NbRuB is a metal ($E_g$ = 0 eV).

What is the energy gap of LaPtBN? It has none, as it is a metal.

The conduction band of BP lies 2.0 eV above its valence band.

What is the energy gap of UAu2Al? It has none, as it is a metal.

AuAl2 is a metal, with no energy gap.

Au2Bi is a metal ($E_g$ = 0 eV).